The band gap is 0 eV for nickel antimonide sulfide (NiSbS), 1.0 eV for ytterbium monosulfide (YbS), 4.1 eV for strontium sulfide, 1.94 eV for Cu2ZnSn0.5Ge0.5S4, 2.52 eV for cadmium thiogermanate (Cd4GeS6), 0 eV for thorium monosulphide (ThS), 1.62 eV for Cu3TbS3, 2.29 eV for Cu0.635Ga0.62Ge0.375S2, 1.69 eV for Cu2PbSiS4 and 2.38 eV for MgY2S4.